ThBe13 is a metal, with no bandgap.

BeSe has a 4.2 eV bandgap.

Be13Eu is a metal, with no bandgap.

Take the bandgap of Cd0.9Be0.1Te to be 1.72 eV.

RhBe2 is a metallic conductor, and has no bandgap.

BeAu has a bandgap of 0 eV. It is a metal.